Q: What unit cell has been measured for Rb2Zr3OF12 (R-3m)?
A: a = 7.719 Å, c = 29.63 Å, 14.16 Å³ per atom.

Q: What unit cell has been measured for ScH12Cl3O6 (P21/c, 173 K)?
A: 11.47 Å³ per atom.

Task: give the experimental result for YbNi5 (P6/mmm).
Answer: unit cell a = 4.841 Å, c = 3.965 Å, 13.41 Å³ per atom

Task: give the experimental result for Ca0.4Sr0.6TiGeO5 (P21/c, 298 K).
Answer: unit cell a = 6.729 Å

Task: give the experimental result for C9H6F2 (P-1, 183 K).
Answer: unit cell 10.41 Å³ per atom

Task: give the experimental result for Cu2C2N2H3Cl2 (P21/c, 296 K).
Answer: unit cell 13.04 Å³ per atom

Task: give the experimental result for MnInNi2 (Fm-3m).
Answer: unit cell a = 6.075 Å, 14.01 Å³ per atom

Q: What unit cell has been measured for Tl3PbBr5 (P212121)?
A: a = 8.532 Å, b = 9.063 Å, c = 15.399 Å, 33.08 Å³ per atom.